Laboratory data

[measured] YNi2B2C (I4/mmm): Slope of the superconducting transition temperature (Tc = 15.9 K) with uniaxial pressure in the (001) plane, along [100], at zero pressure: dTc/dp_ab, from the measured jumps in thermal expansion and heat capacity by the Ehrenfest relation. Pressure is positive in compression, so in-plane compression lowers Tc and tension raises it. It is for stress along one in-plane axis; equal biaxial stress gives twice this: value = -1.02 1e-2 K/kbar